- Au (Fm-3m): Apparent atomic diameter of Cd dissolved in fcc Au: the nearest-neighbour distance (a/√2) found by extrapolating the measured lattice spacing of dilute Au-Cd solid solutions linearly to 100 at.% Cd. A value above pure Au's nearest-neighbour distance means that Cd expands the lattice (1 kX = 1.002 Å): value (experimental) 3 kX